PdPS
Band gap: 1.4 eV

Bi₂Pd(SeO₃)₄
Band gap: 2.06 eV

GdPdBi
Band gap: 0.08 eV

Nb₂PdS₅
Band gap: 0 eV

CePdIn
Band gap: 0 eV

BiPd
Band gap: 0 eV